Laboratory data

compound	value (measured) [T per unit x]
Fe2O3 (R-3c, powder, 294 K): Slope of the 57Fe magnetic hyperfine field at 294 K (weakly ferromagnetic state) against the Al fraction x = Al/(Al+Fe), for x from 0 to 0.098; negative means the field falls from its 51.78 T at x = 0 as Al replaces Fe	-8.2